For Y₃Ru₄Ge₁₃, the band gap is zero.

The band gap of Cu2.07Zn1.06Ge0.86Si0.10Se4 is 1.36 eV.

What is the band gap of BaCdGeSe₄? It is 1.77 eV.

What is the band gap of GeRh? It has none, as it is a metal.

Fe₂Ge₂La is a metal ($E_g$ = 0 eV).

Li₂SrGeS₄ is a wide-gap material. Its band gap is approximately 3.75 eV.

The accepted value for the band gap of germanium diiodide (GeI₂) is 2.59 eV.

With a band gap of 2.06 eV, NaGe₃P₃ is a semiconductor.

The band gap of GeS0.39Se0.61 is 1.33 eV.

Cu₂ZnGeS₄ (orthorhombic) has a 2.1 eV band gap.